The band gap is 3.9 eV for SrMg3SiN4, 0 eV for ScRuSi, 0 eV for cerium monosilicide (CeSi) and 2.4 eV for Y6Si2.5S14.